Hg3Se2Br2 is a semiconductor. Its band gap is around 2.22 eV.

The valence and conduction bands of Ba3In2O5Cu2S0.5Se1.5 are separated by 1.44 eV.

The band gap of GeSe (1.16 eV) is narrower than that of PbSeO3 (3.17 eV).